How wide is the energy gap in K2Sn2S8? It's approximately 2.16 eV.

AgLa3GeS7 is a semiconductor with an energy gap of approximately 2.5 eV.

For InSb2S4Cl, E_g = 1.8 eV.

The accepted value for the energy gap of PdS is 1.6 eV.

Tl2Au4S3 exhibits an energy gap of 1.63 eV.

Gd2S3 is a semiconductor with an energy gap of around 2.55 eV.